BaHgSe₂ is a semiconductor with an energy gap of 1.56 eV.

Hg₃Se₂Cl₂ is known to have an energy gap of 3.2 eV.

What is the energy gap of Rb₂Hg₆S₇? It is 1.55 eV.

Hg₃Zr is metallic, so its energy gap is 0 eV.